According to lab measurements, ErAu (Pm-3m) has a unit cell of a = 3.527 Å, 21.94 Å³ per atom.

According to lab measurements, EuTe (Fm-3m) has a unit cell of a = 6.598 Å.

According to lab measurements, RbCeS2 (R-3m, powder) has a unit cell of a = 4.249 Å, c = 22.843 Å.

According to lab measurements, C10H9BrO2 (P-1, 150 K) has a unit cell of 10.82 Å³ per atom.

According to lab measurements, H8C3SN2 (Pbca, 100 K) has a unit cell of a = 6.159 Å, b = 11.595 Å, c = 14.639 Å, 9.33 Å³ per atom.

According to lab measurements, Mo4.92Fe0.08Si3 (I4/mcm) has a unit cell of a = 9.645 Å, c = 4.905 Å.

In the laboratory, Fe0.6Co0.4As2 (Pnnm) shows a unit cell of b = 5.979 Å, c = 2.94 Å.

According to lab measurements, Li1.15Ni0.45Ti0.3Mo0.1O1.85F0.15 (Fm-3m, powder, cation-disordered rocksalt) has a unit cell of a = 4.141 Å.

According to lab measurements, Tl2S5 (P212121) has a unit cell of a = 6.538 Å, b = 6.66 Å, c = 16.7 Å, 25.97 Å³ per atom.

In the laboratory, K3BS3 (P21/c) shows a unit cell of 25.76 Å³ per atom.

According to lab measurements, UMn2 (Imma) has a unit cell of a = 4.816 Å, b = 5.248 Å, c = 7.182 Å, 15.13 Å³ per atom.

In the laboratory, KMnO4 (Pnma) shows a unit cell of a = 9.128 Å, b = 5.728 Å, c = 7.436 Å, 16.20 Å³ per atom.